Reported measurements

By experiment, one obtains for Al2SiO5 (Pnnm) a unit cell of a = 7.76 Å, b = 7.9 Å, c = 5.56 Å, 10.65 Å³ per atom. Measurements on K2PdP2 (Cmcm) yield a unit cell of a = 6.355 Å. By experiment, one obtains for Ba3Sr(MoO4)4 (I41/a) a unit cell of a = 5.549 Å, c = 12.668 Å. Measurements on Nb3Sn (Pm-3n, powder) yield a unit cell of a = 5.292 Å. Measurements on Gd (Im-3m) yield a unit cell of a = 4.05 Å, 33.22 Å³ per atom. Measurements on C2H7O2N3 (P-1, 293 K) yield a unit cell of 7.98 Å³ per atom. By experiment, one obtains for Tl2Cu3Se6O18 (P-1) a unit cell of 14.19 Å³ per atom. By experiment, one obtains for AgH8C5S2O2F3 (Pca21, 293 K) a unit cell of a = 10.476 Å, b = 10.895 Å, c = 8.907 Å, 12.10 Å³ per atom.